Experimental results

In the laboratory, Re0.025W0.975O3 (P21/c) shows a unit cell of a = 7.316 Å, b = 7.513 Å.
According to lab measurements, Cs3MnBr3Cl2 (I4/mcm, 293 K) has a unit cell of a = 9.499 Å, c = 15.089 Å.
According to lab measurements, ScOs2 (P63/mmc, powder, hexagonal Laves C14, MgZn2-type, 300 K) has a unit cell of a = 5.179 Å, c = 8.484 Å.
According to lab measurements, Ba2ZnWO6 (Fm-3m, powder) has a unit cell of a = 8.118 Å.
In the laboratory, KAlSi2O6 (I41/a) shows a unit cell of a = 12.931 Å, c = 13.812 Å, 14.43 Å³ per atom.
In the laboratory, K2TeBr4.2I1.8 (P21/c) shows a unit cell of a = 7.68 Å, b = 7.78 Å, c = 13.33 Å.
In the laboratory, K3Sb (P63/mmc) shows a unit cell of a = 6.037 Å.
According to lab measurements, C3H3O2N2 (P21/c, 173 K) has a unit cell of 9.54 Å³ per atom.
According to lab measurements, GeP2H14C5O2F4 (Cmce, 120 K) has a unit cell of a = 13.533 Å, b = 11.142 Å, c = 14.62 Å, 9.84 Å³ per atom.
According to lab measurements, Sr2ZnReO6 (I4/m) has a unit cell of a = 5.579 Å, c = 8.005 Å, 12.46 Å³ per atom.
According to lab measurements, CsC2N7O6 (P-1, 100 K) has a unit cell of 14.18 Å³ per atom.
In the laboratory, CuH26C6Se2N2O14 (P21, 93 K) shows a unit cell of 8.77 Å³ per atom.
In the laboratory, YbCuAs2 (P4/nmm) shows a unit cell of a = 3.842 Å, c = 9.743 Å, 17.98 Å³ per atom.
According to lab measurements, C4H11NBr2 (Pnma, 115 K) has a unit cell of a = 19.674 Å, b = 6.932 Å, c = 5.704 Å, 10.80 Å³ per atom.
According to lab measurements, YNiBi (F-43m, half-Heusler (MgAgAs type)) has a unit cell of a = 6.41 Å.
In the laboratory, DyP3C3NClO13 (Cc, 298 K) shows a unit cell of 17.15 Å³ per atom.
In the laboratory, ZrSe3 (P21/m, powder, 295 K) shows a unit cell of a = 5.415 Å, b = 3.753 Å, c = 9.473 Å.
In the laboratory, C4H3NO (P-1, 293 K) shows a unit cell of 10.51 Å³ per atom.
In the laboratory, Se (P3121) shows a unit cell of a = 4.3 Å, c = 4.89 Å, 26.10 Å³ per atom.
In the laboratory, RbUCuS3 (Cmcm, 153 K) shows a unit cell of a = 3.989 Å, b = 14.399 Å, c = 10.296 Å, 24.64 Å³ per atom.
According to lab measurements, SrTiO3 (I4/mcm, 50 K) has a unit cell of a = 5.507 Å, c = 7.796 Å.
In the laboratory, BaH9IO5 (P-1, 203 K) shows a unit cell of 12.17 Å³ per atom.
According to lab measurements, CaPH5O6 (Cc, 80 K) has a unit cell of 9.35 Å³ per atom.
According to lab measurements, H11C4NO10 (P-1, 298 K) has a unit cell of 9.01 Å³ per atom.